- KTaO3 (Pm-3m): Hydrostatic electrostriction coefficient Qh = Q11 + 2 Q12 of cubic KTaO3, equal to the slope of the inverse static dielectric susceptibility with hydrostatic pressure divided by 2 eps0, (1/(2 eps0)) d(1/chi)/dp. Positive means that compression lowers the permittivity. Experimental value quoted from the review of Li et al. (2014); temperature not stated: value (measured) 0.052 m^4/C^2